Table 7. Band gap of some solids
Material	$E_g$ (eV)
BaTeO3 (P21/m)	3.7
Bi(SbTe2)3	0.17
Pb0.8Sn0.2Te	0.2
ThC	0
AuTh2	0
Fe3Th7	0
ThTl3	0
C2CoTh	0
SeTh	0
Th	0